The band gap in Sr2Ti0.6Mn0.4O4 amounts to 1.8 eV.

Take the band gap of Mn2V2O7 to be 1.75 eV.

How wide is the band gap in La2MnNiO6? It's 1.4 eV.

Mn3As2H26S8N10's band gap is around 2.46 eV.